Experimental results

composition & method & value [T] \\
\hline
Co (P63/mmc, film, 295 K): Room-temperature magnetization (mu0*M, ±0.25 T) induced in Pd, parallel to that of Co, in close-packed Co/Pd multilayers with 2 to 12 Å Co layers, from the measured excess over pure Co, taken to lie in the one Pd plane at each interface & experiment & 0.55 \\
LuFe2 (Fd-3m, 300 K): Magnetic hyperfine field at the nucleus of dilute 181Ta probe atoms (trace amount) in cubic C15 LuFe2 at 300 K; sign as printed, negative by the usual convention meaning opposite to the magnetisation & experiment & -20.5 \\